Reported measurements

When CeRhIn5 (P4/mmm, tetragonal HoCoGa5 type, 300 K) is measured, the elastic constant C33 is 141 GPa. When B5.6C (R-3m) is measured, the elastic constant C33 is 534 GPa. Researchers measured Bi2Te3 (R-3m, 280 K) and found that its elastic constant C33 is 48 GPa.